| Crystal | E_g (eV) |
|---|---|
| Zn3In2S6 | 2.81 |
| ZrZn2 | 0 |
| Cd0.877Zn0.123Te | 1.58 |
| Cd0.9716Zn0.0284Te | 1.53 |